Gap
- Li2CuMo2O8: 1.54 eV
- Nb8Cu2O21: 1.65 eV
- CuGaSnSe4: 1.42 eV
- YbInCu4: 0 eV
- KZrCuSe3: 0.9 eV
- Li3CuO3: 0.88 eV